{"formula": "CrSBr (Pmmn, film, 15 layers, micro-photoluminescence, 4 K)", "source": "lab-measured", "optical gap [eV]": 1.32}
{"formula": "La0.03Sr0.97SnO3 (Pnma, film, optical transmission and reflection)", "source": "lab-measured", "optical gap [eV]": 4.43}